| Crystal | Gap (eV) |
|---|---|
| LiTa₃(Bi₂O₇)₂ | 3.5 |
| LiIn₂CuSe₄ | 1.5 |
| Li₂NiSn₃S₈ | 1.35 |
| Li₂HgSnSe₄ | 1.93 |
| LiI | 6.1 |
| LiCaAlF₆ | 12.65 |
| Li₃VO₄ | 3.87 |
| Li₂ZrTeO₆ | 4.06 |
| LiMgP | 2.43 |
| Li₂In₂SiSe₆ | 2.54 |